Values from experiment

Task: give the experimental result for Mg2V2O7 (P-1, at the wider of two vanadium sites, for V).
Answer: NMR shielding span 406.1 ppm